For AlTh2, the bandgap is zero. Thoria ($E_g$ = 5.75 eV) is an insulator. Ir3Th has a bandgap of 0 eV. It is a metal. The conduction band of thorium nitride fluoride (ThNF) lies 3.0 eV above its valence band. Ir3Th7 has no bandgap: it is a metal. KThCuS3 is a semiconductor with a bandgap of around 2.95 eV. It takes around 2.49 eV to lift an electron across the bandgap of K3Cu3Th2S7. For ThPt2, the bandgap is zero. Th3As4 has a 0.43 eV bandgap. B6Th has a bandgap of 0 eV. It is a metal.